| Compound | Band gap (eV) |
|---|---|
| Ti0.625Mo0.375 | 0 |
| FeZnMo3O8 | 1.2 |
| Be22Mo | 0 |
| LaMo6Se8 | 0 |
| Mo0.8Rh0.2 | 0 |
| ZnMoO4 | 3.22 |
| InMo6Se8 | 0 |
| Pb0.4Ca0.3Sr0.3MoO4 | 3.4 |
| SiMo3 | 0 |
| MoO3 | 3.0 |